Band gap
- Y3Ga5O12: 6.6 eV
- GdFeO3: 2.21 eV